Table 9. Band gap of some solids
Material	Eg (eV)
Ba2ThCu2S5	1.86
Cu2.07Zn1.06Ge0.86Si0.10Se4	1.36
CuGe2P3	0.9
CsHfCuSe3	1.2
LiCu3TiTe4	1.34
CuSm3GeS7	2.29